Band gap
- MgAl: 0 eV
- Cu3Al2: 0 eV
- CuAlSe2: 2.67 eV
- Al2CdSe4: 2.95 eV